Some typical values of the band-gap energy are 1.54 eV for Cu2.06Zn1.02Ge0.57Si0.41Se4, 3.2 eV for PGO (Pb₅Ge₃O₁₁), 1.31 eV for Cu2.09Zn1.06Ge0.95Se4, 0 eV for V₃Ge, 0 eV for CuFe₂Ge₂, 0 eV for Ge₃Rh₅, 0.15 eV for RuGe, 2.5 eV for Li₂ZnGeSe₄, 0.9 eV for germanium phosphide (GeP) and 0.6 eV for HfGeTe₄.